The conduction band of BaLa2Ti3O10 lies about 3.33 eV above its valence band. H2O possesses a bandgap of about 7.4 eV.